Values from experiment

formula & method & unit cell \\
\hline
FeP4 (C2/c) & experiment & a = 5.054 Å, b = 10.407 Å, c = 11.069 Å \\
Te (P3121) & experiment & a = 4.458 Å, c = 5.925 Å, 33.99 Å³ per atom \\